Consider NaTePO₅, which has a band gap of about 3.83 eV. Na(FeSb₃)₄ has no band gap: it is a metal.